GeV₄S₈ (F-43m) is a narrow-gap material. Its band gap is around 0.3 eV. Pb₂VO₂(SeO₃)₂Cl exhibits a band gap of 2.41 eV. Consider Sr₃V₂O₈, which has a band gap of 3.75 eV. VBe₁₂ has no band gap: it is a metal.